Reported measurements

## Sr2NiWO6 (I4/m, from the magnetic susceptibility, on a polycrystal)
Lab-measured results
Néel temperature: 56 K

## TbPO4 (I41/amd, by neutron diffraction, on a single crystal)
Lab-measured results
Néel temperature: 2.28 K

## NiCO3 (R-3c, by magnetisation, on a powder)
Lab-measured results
Néel temperature: 24 K

## Mn3Si (Fm-3m, roughly)
Lab-measured results
Néel temperature: 25 K

## NdFe2Ge2 (I4/mmm, of the Nd moments, by magnetisation and heat capacity, on a single crystal, for Nd)
Lab-measured results
Néel temperature: 16.4 K

## Ta2FeO6 (P42/mnm, from heat capacity and magnetisation, on a single crystal)
Lab-measured results
Néel temperature: 7.95 K

## CuDySn (P63mc, by neutron diffraction, on a polycrystal)
Lab-measured results
Néel temperature: 5 K

## CeAl5Ni2 (Immm, of the Ce moments, for Ce)
Lab-measured results
Néel temperature: 2.6 K

## Li2IrO3 (Fddd, by heat capacity, on a single crystal)
Lab-measured results
Néel temperature: 38 K

## PrMnSi (P4/nmm, roughly, of the Mn moments, by magnetisation and neutron diffraction, for Mn)
Lab-measured results
Néel temperature: 265 K

## PrSiRu (P4/nmm, of the Pr moments, by susceptibility and neutron diffraction, for Pr)
Lab-measured results
Néel temperature: 73 K

## Yb3Pt4 (R-3, by heat capacity, on a single crystal)
Lab-measured results
Néel temperature: 2.4 K

## YbNiAl (P-62m, of the Yb moments, for Yb)
Lab-measured results
Néel temperature: 2.9 K

## Nd2Ir2O7 (Fd-3m, of the Ir moments, for Ir)
Lab-measured results
Néel temperature: 33 K

## AlTm (Pbcm, by magnetisation measurements)
Lab-measured results
Néel temperature: 10 K

## MnO2 (P42/mnm, by muon spin rotation, on a polycrystal)
Lab-measured results
Néel temperature: 92.7 K